How wide is the gap in La4InSbS9? It's around 2.07 eV.

La2CoIrO6 and La4Ti3O12 have gaps of 0.26 and 3.9 eV, respectively.

It takes approximately 3.95 eV to lift an electron across the gap of La3Ga5.5Nb0.5O14.

The gap of La2Ni2In is 0 eV, as it is metallic.

What is the gap of LaIr2Si2? It has none, as it is a metal.